Silicon nitride (Eg = 5.05 eV) is an insulator. The valence and conduction bands of Mg0.457Mn0.543SiN2 are separated by 3.6 eV.